For NdCrO3, E_g = 3.1 eV. The accepted value for the energy gap of CrO3 is 2.0 eV. FeCr2O4 has a 2.5 eV energy gap. CrB2 has an energy gap of 0 eV. It is a metal.